scandium nickel borocarbide (ScNi2B2C)
Band-gap energy: 0 eV

C26H16
Band-gap energy: 1.4 eV

C14H14N2O2
Band-gap energy: 2.5 eV

dilithium carbonate (Li2CO3)
Band-gap energy: 7.5 eV

YFe2SiC
Band-gap energy: 0 eV

Nb2CCl2
Band-gap energy: 0 eV

copper tetracyanonickelate (CuNi(CN)4)
Band-gap energy: 2.7 eV

Nb2CS2
Band-gap energy: 0 eV

SnC2(SN)2
Band-gap energy: 3.37 eV

manganese(II) carbodiimide (MnCN2)
Band-gap energy: 3.4 eV